For zinc metavanadate (ZnV₂O₆), E_g = 2.09 eV.

For Zn₂InGaO₅, the bandgap is around 3.23 eV.

Zinc has a bandgap of 0 eV. It is a metal.

KZn₂BO₃Br₂ (E_g = 5.93 eV) is an insulator.

E_g(Zn0.59Be0.41Se) = 3.64 eV.

Take the bandgap of LaZnAsO to be 1.5 eV.

For ZnBaOS, the bandgap is 3.9 eV.

The conduction band of K₂ZnS₂ lies around 3.9 eV above its valence band.

Li0.8Zn0.2Ge1.8Ga0.2N3 has a bandgap of 3.54 eV.

CeZn₃P₃ is known to have a bandgap of 0.37 eV.